LuGe2 has no band gap: it is a metal. With a band gap of 1.68 eV, Ag2PbGeS4 is a semiconductor. For BaGe2, the band gap is 1.0 eV. Eg(Ge0.825Sn0.175) = 0.38 eV. The conduction band of GeTe lies 0.7 eV above its valence band. Ge10Lu5Rh4 has a band gap of 0 eV. It is a metal. The accepted value for the band gap of Sr2GeGa2S6O is around 3.15 eV. The accepted value for the band gap of Sr18Ge9O5S31 is 3.61 eV. It takes about 3.33 eV to lift an electron across the band gap of CsBa2GeS4Cl. With a band gap of approximately 0.8 eV, Ca3GeO is a semiconductor.